Table 3. Energy gap of some solids
Material	Eg (eV)
U2PtC2	0
C24H66N6O3Bi3I17	1.59
Y2C	0
Pu2C3	0